| Crystal | Band gap (eV) |
|---|---|
| Ga0.938In0.062As0.059Sb0.941 | 0.64 |
| germanium diarsenide (GeAs₂) | 1.06 |
| EuCuAs | 0 |
| zinc silicon diarsenide (ZnSiAs₂) | 1.7 |
| Ga0.917In0.083As0.079Sb0.921 | 0.62 |
| arsenic(II) sulfide | 2.5 |